Table 7. Gap of some solids
Material	$E_g$ (eV)
SnSe0.67S0.3I0.03	0.97
antimony triiodide	2.3